CrSb is a metal ($E_g$ = 0 eV). Cs4CuSb2Cl12 has a 1.0 eV gap.